Values from experiment

| compound | value [1e-4 eV/K], measured |
|---|---|
| WSe2 (P63/mmc): temperature coefficient of the band gap, dEg/dT, 77-295 K | -4.6 |